Laboratory data

[lab-measured] CuH6C6O2 (C2/c, 273 K): unit cell = 10.3 Å³ per atom
[lab-measured] NdNi5Sn (P63/mmc): unit cell = a = 4.92 Å
[lab-measured] Gd8CrTe13Cl (Cmc21, 153 K): unit cell = a = 4.19 Å, b = 26.46 Å, c = 23.73 Å, 28.6 Å³ per atom
[lab-measured] HfCl4 (P2/c): unit cell = 27.4 Å³ per atom